Sn0.97Ni0.03O2 is a wide-gap material with a band gap of around 3.76 eV.

What is the band gap of CeTi2O6? It is 2.7 eV.